What is the forbidden gap of Co3Si? It has none, as it is a metal.

Zinc silicon diarsenide (ZnSiAs2) has a 1.7 eV forbidden gap.

UIr2Si2 is a metallic conductor, and has no forbidden gap.

Ca6SiGeO2 is characterized by a forbidden gap of 0.84 eV.

OsSiZr is a metallic conductor, and has no forbidden gap.

BaGa2SiS6 is characterized by a forbidden gap of 3.75 eV.